Take the energy gap of PbSbO2Br to be 2.67 eV.

Another example is Fe2B2O5, with an energy gap of 3.6 eV.

What is the energy gap of V6O13? It is approximately 0.12 eV.

YNbO4 has an energy gap of 4.4 eV.